Some typical values of the band gap are 6.0 eV for lanthana (La2O3), 4.6 eV for La3SnGa5O14, 2.79 eV for LaBi2ClO4, 0 eV for AgAs2La, 0 eV for La4As3, 0 eV for LaPtSi, 4.09 eV for KLaTiO4, 0 eV for lanthanum molybdenum sulfide (LaMo6S8), 3.87 eV for LaTa3O9 and 4.4 eV for lanthanum gallate (LaGaO3).